{"formula": "CoCO3 (R-3c, 3 K): Ratio of orbital to spin angular momentum, l/s (twice the ratio of orbital to spin magnetic moment), of Co in the canted antiferromagnetic state of CoCO3 at 3 K in a 0.4 T basal-plane field, from x-ray magnetic circular dichroism (uncertainty 0.1)", "source": "lab-measured", "value [1]": 0.5}
{"formula": "CoSb3 (Im-3, powder, skutterudite (CoAs3 type)): B0' from equation of state fit", "source": "lab-measured", "value [1]": 4.1}
{"formula": "GaP (F-43m, 10 K): Electron g-factor (isotropic, dimensionless) of the paramagnetic resonance line attributed to the unpaired electron of the neutral Ge donor on a Ga site in GaP, with about 1.1e18 Ge atoms per cm3", "source": "lab-measured", "value [1]": 2}
{"formula": "Zr2Ni (I4/mcm, polycrystal, 10 K): Asymmetry parameter η of the electric-field gradient (0 is axially symmetric, 1 is the most asymmetric) at trace 181Ta impurity atoms on the Zr site of Zr2Ni at 10 K", "source": "lab-measured", "value [1]": 0.835}